YN
Band gap: 1.5 eV

C8H22N2O20
Band gap: 4.01 eV

Nb3Al2N
Band gap: 0 eV

C4H10N2O4
Band gap: 5.1 eV

CH6BF4N3
Band gap: 6.42 eV

CuN3
Band gap: 4.17 eV